The band-gap energy is 2.5 eV for CdYb2S4, 0 eV for ytterbium (Yb), 0 eV for ytterbium arsenide, 2.2 eV for Cu2ZnSn0.1Ge0.9S4, 1.9 eV for YZnAsO, 1.35 eV for zinc gallium telluride, 2.65 eV for Zn0.51Ga0.49N0.49O0.51, 3.02 eV for InGaZn9O12, 3.64 eV for Zn0.59Be0.41Se and 0 eV for YbZnSn.